| Material | Bandgap (eV) |
|---|---|
| WB2 | 0 |
| LaBS3 | 3.18 |
| BiB2O4F | 4.43 |
| Bi(BO2)3 | 4.55 |
| Mn3B4 | 0 |
| Ga4B2O9 | 4.46 |
| NH4Zn2BO3Cl2 | 6.53 |
| Ba8Si46 | 0 |
| BaGa2SnSe6 | 1.95 |
| BaLa2ZnO5 | 4.7 |